composition	unit cell (experimental)
C7H13ClOPdS (P-1, 173 K)	9.89 Å³ per atom
C22H19NOSe (P1, 100 K)	a = 6.916 Å, b = 7.839 Å, c = 9.235 Å